Ca3Co4Sn13 is metallic, so its band gap is 0 eV. For YCo9Si4, the band gap is zero.